| Material | $E_g$ (eV) |
|---|---|
| CuSSe | 0 |
| Cu0.665Ga0.635Ge0.36S2 | 2.28 |
| LaFS0.51Se0.49 | 2.35 |
| Na6ZnS4 | 3.47 |